Experiment gives TbMn6Sn6 (P6/mmm, roughly, along c, at 2 K, by SQUID magnetometry, on a single crystal) a net moment of 4 μB per formula unit.

Experiments find that YCo5 (P6/mmm, at 4 K, by SQUID magnetometry, on a single crystal) has a net moment of 8.41 μB per formula unit.

Experiments find that Nb3CrS6 (P6322, give or take 0.1, with its helix polarised by a field, at a low temperature, by magnetometry, on a single crystal) has a net moment of 2.9 μB per formula unit.

Experiments find that Cr2CuSe4 (Fd-3m, give or take 0.13, at 4.2 K, by magnetisation measurement) has a net moment of 5.03 μB per formula unit.

Experiment gives Al(FeB)2 (Cmmm, at 2 K, by magnetometry, on a single crystal) a net moment of 2.4 μB per formula unit.

Experiments find that SmMnSi2 (Cmcm, extrapolated to infinite field, at 4.2 K, by magnetic measurements, on a polycrystal) has a net moment of 1.9 μB per formula unit.

Experiment gives SmN (Fm-3m, roughly, with spin and orbital parts nearly cancelling) a net moment of 0.035 μB per formula unit.

Experiments find that ZrFe2 (Fd-3m, at 4.2 K, from the saturation magnetisation, on a single crystal) has a net moment of 3.46 μB per formula unit.